| Compound | E_g (eV) |
|---|---|
| RuSb | 0 |
| Cs3Sb1.7Bi0.3Cl9 | 2.85 |
| Ga0.877In0.123As0.112Sb0.888 | 0.58 |
| CrSb2 | 0.16 |